E_g(gadolinium oxyorthosilicate (Gd2SiO5)) = 5.95 eV.

Consider PbO (tetragonal), which has a bandgap of about 1.9 eV.

Another example is strontium monoaluminate, with a bandgap of 6.5 eV.

Take the bandgap of LaMg0.6667Ta0.3333O3 to be approximately 4.6 eV.

For scandium niobate (ScNbO4), E_g = 4.8 eV.

The conduction band of Bi4O7 lies 1.82 eV above its valence band.